The conduction band of CeOs4P12 lies 0.3 eV above its valence band. La2IOs2 has a band gap of 0 eV. It is a metal. Osmium (Os) has a band gap of 0 eV. It is a metal. Osmium sesquisilicide's band gap is around 2.3 eV. B2LuOs is a metal (Eg = 0 eV). Os2Y has no band gap: it is a metal.